The valence and conduction bands of In0.14Ga0.86Sb are separated by around 0.55 eV.

What is the band gap of InPt3? It has none, as it is a metal.

EuAuIn is a metallic conductor, and has no band gap.

Yb3In3Ge2Au is a metallic conductor, and has no band gap.

CsCdInTe3 exhibits a band gap of 1.78 eV.

For CaPtIn2, the band gap is zero.